Table 2. Forbidden gap of some solids
Material	$E_g$ (eV)
cesium hexabromotellurate(IV) (Cs2TeBr6)	2.2
Pb0.8Sn0.2Te	0.2
iron ditelluride (FeTe2)	0.92
beryllium telluride	2.8
CsZnErTe3	2.12
NaTePO5	3.83